Experimental results

compound & method & value [GPa] \\
\hline
CrCl3 (C2/m, powder, monoclinic, 300 K): isostructural C2/m to C2/m transition, volume discontinuity & experiment & 11 \\
NbAs (I41md, powder, tetragonal to hexagonal, 300 K): I4_1md to P-6m2 transition & experiment & 25 \\
VB2 (P6/mmm): Resistance of the VB2 unit-cell volume to compression: zero-pressure bulk modulus B0 = -V dP/dV from high-pressure X-ray diffraction, with the pressure derivative B' fixed at 4.0 (positive: the volume shrinks as pressure rises; uncertainty 2 GPa) & experiment & 262 \\
SiC (F-43m, powder, 1763 K): Pressure at which rocksalt (B1) SiC first formed from zinc blende (B3) SiC on laser heating to about 1760 K; the change is kinetically hindered, so this probably lies above the equilibrium pressure & experiment & 62.4 \\
CaF2 (Fm-3m, powder): Zero-pressure isothermal bulk modulus of cotunnite-type (Pnma) CaF2, ±5 GPa, extrapolated from high-pressure volumes with K' fixed at 4.7; slightly below the 82 GPa quoted for the fluorite phase & experiment & 74 \\
Ba2BiSbO6 (R-3, powder): Volume response of rhombohedral Ba2BiSbO6 to applied pressure (not biaxial strain), given as the bulk modulus -V dP/dV from a Birch-Murnaghan fit for the phase stable below about 4 GPa; positive means the cell shrinks under pressure; uncertainty 8 GPa & experiment & 144 \\
Cs2In2Cl6 (I4/m, charge-ordered distorted double perovskite, 300 K): onset of semiconductor-to-metal transition (complete at about 22 GPa) & experiment & 14 \\
CaTe (Fm-3m): Pressure, on compression, at which rock-salt (B1) CaTe first transforms to an intermediate state, possibly a mixture of NaCl-type and MnP-type phases, before the CsCl-type phase forms & experiment & 25 \\